| Compound | Eg (eV) |
|---|---|
| LaNi2P2 | 0 |
| Li3GaP2 | 2.18 |
| Ca2CdP2 | 1.98 |
| YPO4 | 8.1 |